For Au₂Al, the band gap is zero.

PuAl₂ is a metallic conductor, and has no band gap.

How wide is the band gap in SrLiAl₃N₄? It's around 4.7 eV.

What is the band gap of Al₂Lu? It has none, as it is a metal.

What is the band gap of V₃Al? It has none, as it is a metal.

Magnesium thioaluminate (MgAl₂S₄) is a wide-gap material with a band gap of approximately 4.14 eV.

For AlNb₂, the band gap is zero.

The band gap of zirconium trialuminide is 0 eV, as it is metallic.

Aluminum trihydride has a band gap of 3.72 eV.

For BaAl₂B₂O₇, E_g = 6.19 eV.